Experimental results

When CaC12O8N6H26Br2 (P-1, 295 K) is measured, the unit cell is 10.20 Å³ per atom.
When Ni2MnIn0.4Fe0.6 (I4/mmm, tetragonal, 300 K) is measured, the unit cell is a = 4.263 Å, c = 5.78 Å.
Researchers measured FeUO4 (Pbcn, powder) and found that its unit cell is b = 11.929 Å.
When RbCN (Cc, powder, 4 K) is measured, the unit cell is a = 7.8 Å, b = 4.876 Å, c = 9.527 Å.
When Ca1.013Fe1.957Al0.015Cr0.011Ti0.004Mg0.003O4 (Pnma) is measured, the unit cell is a = 9.218 Å, b = 3.018 Å, c = 10.693 Å.
When HgPd2Se3 (P-3m1, powder) is measured, the unit cell is a = 7.31 Å, c = 5.283 Å.
Researchers measured Fe3B7ClO13 (R3c) and found that its unit cell is a = 8.623 Å, c = 21.05 Å, 9.41 Å³ per atom.
When C8H4N2O (P-1, 100 K) is measured, the unit cell is 11.19 Å³ per atom.
Researchers measured C7H11N3O3 (P-1, 90 K) and found that its unit cell is 8.89 Å³ per atom.
Researchers measured TlCu2Se2 (I4/mmm) and found that its unit cell is c = 14.01 Å.
Researchers measured KAlAs2O7 (P-1, 293 K) and found that its unit cell is 13.33 Å³ per atom.
Researchers measured Co1.9MnGa1.1 (F-43m) and found that its unit cell is a = 5.778 Å.
When Nb4GaS8 (P-421m, 20 K) is measured, the unit cell is a = 9.992 Å, c = 9.978 Å, 19.16 Å³ per atom.
When C6H13BrNO (P-1, 173 K) is measured, the unit cell is 9.04 Å³ per atom.
When BaNb7O9 (P4/mmm) is measured, the unit cell is a = 4.195 Å, c = 12.426 Å, 12.86 Å³ per atom.
Researchers measured CuTe (Pmmn, powder) and found that its unit cell is c = 6.95 Å.
When H5C5N2Cl (P21/c, 296 K) is measured, the unit cell is 11.51 Å³ per atom.
Researchers measured Ni3Te2 (P21/m) and found that its unit cell is a = 7.538 Å, b = 3.793 Å, c = 6.088 Å.
When AlH10C2N (P21/c, 150 K) is measured, the unit cell is 9.77 Å³ per atom.
When BaNiH10C6O11 (Cc, 294 K) is measured, the unit cell is 10.39 Å³ per atom.
When Ba1.2Sr0.8SnO4 (I4/mmm, 295 K) is measured, the unit cell is a = 4.102 Å, c = 13.042 Å.
Researchers measured NdAsO4 (I41/a) and found that its unit cell is a = 5.105 Å.
When SmCu4.75Al7.25 (I4/mmm, 298 K) is measured, the unit cell is a = 8.749 Å, c = 5.146 Å.
Researchers measured BaS (Fm-3m, powder) and found that its unit cell is a = 6.386 Å.